Neodymium indium oxide possesses a band gap of approximately 4.13 eV. NdHfO₂N's band gap is 3.4 eV.